RuSb2 is known to have a band gap of 0.3 eV. Sb2Se1.5Te1.5 is a narrow-gap material. Its band gap is 0.09 eV. Consider Ba4In8Sb16, which has a band gap of approximately 0.1 eV. Consider OsSbS, which has a band gap of approximately 1.2 eV. Cs3Sb1.7Bi0.3Cl9 has a 2.85 eV band gap. The band gap of Ga0.6In0.4Sb (0.4 eV) is narrower than that of LaSbSe2O (1.0 eV). MgAgSb exhibits a band gap of approximately 0.16 eV. Consider U3Ni3Sb4, which has a band gap of 0.27 eV. The band gap of Ca5Ga2Sb6 is 0.43 eV.